BiZn2VO6 is a semiconductor. Its forbidden gap is 2.4 eV. V5Ge3 has a forbidden gap of 0 eV. It is a metal. PbVO3Cl is known to have a forbidden gap of 2.25 eV. Ba3(VO4)2 exhibits a forbidden gap of 3.8 eV.